LaIrP has a bandgap of 0 eV. It is a metal.

How wide is the bandgap in scandium phosphate (ScPO4)? It's about 7.2 eV.

For SrPt3P, the bandgap is zero.

Pb3P2S8 has a 2.4 eV bandgap.